Values from experiment

| formula | ordered moment [μB], experimental |
|---|---|
| PrMg2 (Fd-3m, powder, for Pr) | 2 |
| BaMn2As2 (I4/mmm, ThCr2Si2 type, for Mn) | 3.9 |
| LaNi3.6Fe1.4 (P6/mmm, for Ni, 20 K) | 0.48 |
| LiFePO4 (Pnma, olivine, orthorhombic, for Fe) | 4.1 |
| MnPt (P4/mmm, powder, for Mn, 295 K) | 4.3 |
| DyCoSi2 (Cmcm, give or take 0.2, at 1.5 K, by neutron diffraction, on a polycrystal, for Dy) | 5.5 |
| HoMn6Sn6 (P6/mmm, for Mn) | 2.4 |
| CeRh2Si2 (I4/mmm, for Ce) | 1.5 |